CuLa3GeS7
Band gap: 2.57 eV

CuTeBr
Band gap: 1.4 eV

CuGa3Se5
Band gap: 1.82 eV

CuPd
Band gap: 0 eV

Cu2BaSiSe4
Band gap: 2.62 eV

YCu2
Band gap: 0 eV

BaScCuS3
Band gap: 2.06 eV

Cu1.1Al0.9Se1.9
Band gap: 2.61 eV

CeMg2Cu9
Band gap: 0 eV

Ti0.995Cu0.005O2
Band gap: 3.17 eV